SiSbTe₃ possesses a forbidden gap of 0.6 eV.

LaOs₄Sb₁₂ has a forbidden gap of 0 eV. It is a metal.

V₃Sb is metallic, so its forbidden gap is 0 eV.

KSnSb has a 0.54 eV forbidden gap.